As measured, Bi0.95Zr0.05FeO3 (R3c, film) is found to have a unit cell of a = 5.596 Å.
As measured, CaCo(SiO3)2 (C2/c) is found to have a unit cell of a = 9.806 Å, b = 8.95 Å, c = 5.243 Å.
SnSb2Te4 (R-3m) was studied experimentally, and its unit cell equals a = 4.298 Å, c = 41.57 Å.
LiGaSi2O6 (P21/c, 265 K) was studied experimentally, and its unit cell equals 10.07 Å³ per atom.
As measured, NaPH2O4 (P21/c) is found to have a unit cell of 10.51 Å³ per atom.
TlUF6 (C2/m, powder, 295 K) was studied experimentally, and its unit cell equals a = 11.951 Å.
KVF6 (R-3, powder) was studied experimentally, and its unit cell equals a = 7.38 Å.
As measured, EuYbCuSe3 (Cmcm, powder) is found to have a unit cell of a = 4.049 Å, b = 13.37 Å, c = 10.412 Å.